Band gap
- ZnCd3O4: 2.8 eV
- CsCdSmSe3: 2.47 eV
- CdGeP2: 1.8 eV
- Ba2Cd(BO2)6: 4.59 eV